Y₃Os₈B₆ has a band gap of 0 eV. It is a metal. OsW₂ is a metal (Eg = 0 eV). For OsV₃, the band gap is zero. LaOs₄Sb₁₂ is metallic, so its band gap is 0 eV. Sb₂Os (Eg = 0.2 eV) is a narrow-gap material. YOs₃B₂ is a metal (Eg = 0 eV). YbOs₄Sb₁₂ is a metallic conductor, and has no band gap. Sr₂ZnCu₂(SO)₂ has a 2.7 eV band gap. The band gap is 3.0 eV in Bi₂W₂O₉, against 2.78 eV in Zn0.24Ga0.76N0.76O0.24.